For Cu1.85Zn0.66Cd0.44SnS4.1, $E_g$ = 1.41 eV. Li₂CdSiS₄ is a wide-gap material with a gap of around 3.76 eV. How wide is the gap in cadmium silicon diphosphide (CdSiP₂)? It's about 2.2 eV. Ca₂CdP₂ is characterized by a gap of around 1.98 eV. $E_g$(Cd0.245Hg0.755Te) = 0.14 eV. Consider Na₆Cd₇S₁₀, which has a gap of 2.62 eV.